How wide is the band gap in K₂BaP₂S₆? It's approximately 4.1 eV. How wide is the band gap in ZnSiP₂? It's 2.1 eV.